Take the band gap of Ag₂BaGeS₄ to be 2.12 eV.

AgBi(PSe₃)₂ possesses a band gap of approximately 1.4 eV.

The band gap of CsAgTeS₃ is about 2.4 eV.

AgGaSe₂ exhibits a band gap of approximately 1.8 eV.

What is the band gap of Ce(AgGe)₂? It has none, as it is a metal.

For AgCl, $E_g$ = 3.2 eV.